Measured properties

Researchers measured C2GdNi (Amm2, of the Gd moments, at low temperature, for Gd) and found that its magnetic order is antiferromagnetic.
Researchers measured Mn2CoGa (F-43m, with the two Mn sublattices opposed, by neutron diffraction) and found that its magnetic order is ferrimagnetic.
Researchers measured NdAlGe (I41md, LaPtSi-type tetragonal) and found that its magnetic order is ferrimagnetic.
When C2ErNi (Amm2, of the Er moments, by magnetic susceptibility, on a polycrystal, at low temperature, for Er) is measured, the magnetic order is antiferromagnetic.
Researchers measured La0.82Sr0.18CoO3 (R-3c, rhombohedral perovskite, 2 K) and found that its magnetic order is ferromagnetic.
Researchers measured AuDySn (P63mc, with k = (1/2, 0, 0), at 1.6 K, by neutron diffraction and magnetometry) and found that its magnetic order is antiferromagnetic.
When EuRhGe3 (I4mm, by susceptibility and heat capacity, on a single crystal, at low temperature) is measured, the magnetic order is antiferromagnetic.
When HoCo2Ge2 (I4/mmm, of the Ho moments, with ferromagnetic planes coupled antiferromagnetically, by neutron scattering, on a polycrystal, at low temperature, for Ho) is measured, the magnetic order is antiferromagnetic.
When EuCr2As2 (I4/mmm, of the Eu moments, for Eu) is measured, the magnetic order is ferromagnetic.
When Ba2FeSbSe5 (Pnma, powder, orthorhombic, 1.5 K) is measured, the magnetic order is antiferromagnetic.
Researchers measured CoSi2Tm (Cmcm, of the Tm moments, by magnetic measurements, for Tm) and found that its magnetic order is antiferromagnetic.
Researchers measured RbNiCl3 (P63/mmc, at 2 K, by neutron diffraction, on a single crystal) and found that its magnetic order is antiferromagnetic.
When NdCo2Ge2 (I4/mmm, of the Nd moments, with a collinear and a sine-modulated pattern coexisting, at 1.5 K, by neutron diffraction, for Nd) is measured, the magnetic order is antiferromagnetic.
When SrCo2P2 (I4/mmm, at 4.2 K, by magnetisation measurements) is measured, the magnetic order is none.
Researchers measured Al2NpPd5 (I4/mmm) and found that its magnetic order is none.
Researchers measured AlPrPt (Pnma, by high-field magnetisation measurements, on single crystals) and found that its magnetic order is ferromagnetic.
When RbFeCl3 (P63/mmc, hexagonal, face-sharing FeCl6 chains) is measured, the magnetic order is antiferromagnetic.
When HoCrO3 (Pnma, of the Cr moments, canted, at low temperature, for Cr) is measured, the magnetic order is antiferromagnetic.
Researchers measured Ce2Pd2Sn (P4/mbm, tetragonal Mo2FeB2-type) and found that its magnetic order is ferromagnetic.
When Tb4FeGa12 (Im-3m, of the Tb moments, from the magnetic susceptibility, on a flux-grown sample, at low temperature, for Tb) is measured, the magnetic order is antiferromagnetic.
Researchers measured O (C2/m) and found that its magnetic order is antiferromagnetic.
Researchers measured NiC8H12N4O2B2F8 (I4/mcm, powder, tetragonal, 1.5 K) and found that its magnetic order is antiferromagnetic.
Researchers measured BaFeF4 (Cmc21, at low temperature) and found that its magnetic order is antiferromagnetic.
When CuCo2S4 (Fd-3m, a Pauli paramagnet above its superconducting transition, by magnetic susceptibility, on a polycrystal) is measured, the magnetic order is none.
Researchers measured TbFeO3 (Pnma, orthorhombic perovskite, Pbnm) and found that its magnetic order is antiferromagnetic.
Researchers measured CeNi2 (Fd-3m, at 4.2 K) and found that its magnetic order is none.
Researchers measured NpRh3 (Pm-3m, down to 1.7 K, by Mössbauer spectroscopy) and found that its magnetic order is none.
When Se2TlYb (R-3m, down to 0.02 K, by AC susceptibility and heat capacity, on a powder) is measured, the magnetic order is none.
When Cr2ErSi2 (I4/mmm, of the Cr moments, by neutron diffraction, for Cr) is measured, the magnetic order is antiferromagnetic.
When FeF3 (R-3c, slightly canted) is measured, the magnetic order is antiferromagnetic.
When CrTe (P63/mmc, NiAs-type hexagonal) is measured, the magnetic order is ferromagnetic.
When PrVO3 (Pnma, of the V moments, in a C-type pattern, with canted moments, on a bulk sample, at low temperature, for V) is measured, the magnetic order is antiferromagnetic.